Consider La₂O₂SO₄, which has a gap of 5.3 eV.

The gap in PbVO₂(SeO₃)F amounts to about 2.69 eV.

AgRhO₂ is a semiconductor with a gap of approximately 1.7 eV.

The valence and conduction bands of SbNbO₄ are separated by 3.1 eV.